compound & method & value [Mbar] \\
\hline
TiSi2 (Fddd, powder, along c): Compression of the c axis (8.55 A) of C54 TiSi2 under hydrostatic pressure: linear modulus Bc = -c dP/dc, the inverse of the linear compressibility (positive: the axis shortens) & experiment & 5.59 \\